The band gap is 2.0 eV in K2Ag2GeSe4, against 1.55 eV in Cu2PbGeS4.

NbPtGe has no band gap: it is a metal.

Nd4(GeS4)3 has a band gap of approximately 2.62 eV.

For SrGe3, the band gap is zero.

GeFe2O4 exhibits a band gap of 2.3 eV.

Na2Ga2GeS6 ($E_g$ = 3.29 eV) is a wide-gap material.

The band gap of Li2GeTeO6 is about 4.65 eV.

Cu1.96Zn0.99Ge0.28Si0.74Se4 is characterized by a band gap of approximately 1.86 eV.

Li3Ge3Se6 has a band gap of 2.08 eV.